Values from experiment

| compound | Vickers hardness [GPa], measured |
|---|---|
| TiAu (Pmma, polycrystal, load 2.94 N) | 2.81 |